The gap is 0.06 eV for CeFe2Al10, 0 eV for Fe2As, 0.25 eV for BaFe2Se3, 0.9 eV for FeSe2, 2.2 eV for Fe2O3 and 0.42 eV for TlFeTe2.